Experimental results

## MnH7C2PO8 (P21/c, 130 K)
Measured results
unit cell: 8.9 Å³ per atom

## Rh0.808Fe0.192 (Fm-3m, 295 K)
Measured results
unit cell: a = 3.78 Å

## Na2TeO4 (P21/c)
Measured results
unit cell: 13.2 Å³ per atom

## Y2MnCoO6 (P21/c, powder, 300 K)
Measured results
unit cell: a = 5.23 Å, b = 5.59 Å

## YNi4Cd (F-43m, 295 K)
Measured results
unit cell: a = 7.03 Å

## LuFe2Ge2 (I4/mmm, ThCr2Si2-type tetragonal)
Measured results
unit cell: a = 3.91 Å, c = 10.39 Å

## CeSiO4 (I41/amd, powder, zircon, 300 K)
Measured results
unit cell: a = 6.96 Å, c = 6.21 Å

## Tm(IO3)3 (P21/c, monoclinic P21/n)
Measured results
unit cell: a = 8.69 Å, b = 5.99 Å, c = 14.93 Å

## VCo3 (P63/mmc)
Measured results
unit cell: a = 5.03 Å, c = 12.27 Å

## BaMg2P2 (P-3m1, powder)
Measured results
unit cell: a = 4.37 Å

## C15H7Cl2N4O2 (P21/c, 293 K)
Measured results
unit cell: a = 6.87 Å

## CuInS1.7Se0.3 (I-42d, nanostructure)
Measured results
unit cell: a = 5.57 Å, c = 11.1 Å

## C5H10O3N2 (P212121, 150 K)
Measured results
unit cell: a = 7.49 Å, b = 9.5 Å, c = 9.71 Å, 8.6 Å³ per atom

## Ba0.99Y0.01TiO3 (P4mm, 295 K)
Measured results
unit cell: a = 3.99 Å, c = 4.03 Å

## RbB6H6 (Fm-3)
Measured results
unit cell: a = 10.85 Å, 12.3 Å³ per atom

## ScCl3 (R-3, 293 K)
Measured results
unit cell: a = 6.38 Å, c = 17.79 Å, 26.1 Å³ per atom

## C10H8Cl2N2OPb (C2, 293 K)
Measured results
unit cell: 12.7 Å³ per atom

## EuCl2 (Pnma, powder)
Measured results
unit cell: c = 8.96 Å

## C12H8O3S (P-1, 150 K)
Measured results
unit cell: 10.3 Å³ per atom

## NaMgF3 (Pnma, 250 K)
Measured results
unit cell: a = 5.49 Å, b = 7.66 Å, c = 5.35 Å, 11.2 Å³ per atom

## C26H8Br2F14N2O4 (P-1, 100 K)
Measured results
unit cell: a = 5.24 Å, b = 11.23 Å, c = 11.55 Å

## MgB1.81C0.19 (P6/mmm)
Measured results
unit cell: a = 3.05 Å, c = 3.52 Å

## LiH3C6O2 (P21/c, 298 K)
Measured results
unit cell: 9.8 Å³ per atom

## FeH6C6S2BrNO3 (P21/c, 150 K)
Measured results
unit cell: 14.3 Å³ per atom

## C10H9NO (P21, 293 K)
Measured results
unit cell: a = 7.52 Å, b = 5.54 Å, c = 10.3 Å

## CeCu4.46Al7.54 (I4/mmm, 298 K)
Measured results
unit cell: a = 8.81 Å, c = 5.16 Å

## Ho2Ti3Si4 (P41212)
Measured results
unit cell: a = 6.97 Å, c = 12.79 Å, 17.3 Å³ per atom

## ErMgGaO4 (R-3m, YbFe2O4-type, trigonal, hexagonal setting, 296 K)
Measured results
unit cell: a = 3.43 Å, c = 25.1 Å

## NaCu3F7 (C2/c)
Measured results
unit cell: 12.1 Å³ per atom

## Ni1Ge0.976Al0.024 (Pnma)
Measured results
unit cell: a = 5.4 Å, b = 3.43 Å, c = 5.82 Å

## Ti3Sn (P63/mmc, hexagonal D0_19)
Measured results
unit cell: a = 5.92 Å, c = 4.76 Å

## GaH4C6Se2NCl4 (P21/c, 200 K)
Measured results
unit cell: 18.0 Å³ per atom